| Compound | Band-gap energy (eV) |
|---|---|
| GaTaO4 | 4.61 |
| CsTaGeS5 | 1.99 |
| TaIrGe | 1.64 |
| Ta2O5 | 4.0 |
| Ta3Au | 0 |
| TaS3 | 0.14 |